formula, source, unit cell
"C10H10KNO6 (P21/c, 100 K)", measured, 10.06 Å³ per atom
BaTiO3 (Amm2), measured, "a = 3.981 Å, b = 5.671 Å, c = 5.69 Å, 12.85 Å³ per atom"